Some typical values of the band gap are 12.65 eV for LiCaAlF6, 3.9 eV for Ca2CdTeO6, 6.0 eV for CaI2, 3.99 eV for Ca2BN2Cl, 1.88 eV for Ca5Sb2(NH)2 and 4.4 eV for CaTa4O11.